| Compound | Band gap (eV) |
|---|---|
| cuprous aluminum tetrachloride (CuAlCl4) | 4.39 |
| Cu3TbS3 | 1.62 |
| copper germanium selenide | 0.78 |
| Cu0.68Ag0.3InTe2 | 0.9 |
| CuInS1.2Se0.8 | 1.16 |
| Cu2ZnGeS4 (orthorhombic) | 2.1 |
| copper monochloride | 3.4 |
| C16H24Br2Cl2CuN2 | 2.09 |
| EuErCuS3 | 1.93 |
| CuIn5S8 | 1.3 |